HgIn₂Te₄ is a semiconductor with a band gap of about 0.86 eV.

The band gap of CaPtIn₂ is 0 eV, as it is metallic.